Table 5. Band gap of some solids
Material	E_g (eV)
Li₃TaO₄	4.65
Cd₂Ta₂O₇	3.35